Table 9. Band gap of some solids
Material	Eg (eV)
niobium pentoxide	3.4
RbPb2Nb3O10	2.6
Rb7NbAs4	1.8
NbPS	0
nickel niobate	2.2
CuNbO3 (monoclinic)	2.0
IrNb	0
Na2Nb4O11	3.6
NbRh	0
Ti2Nb	0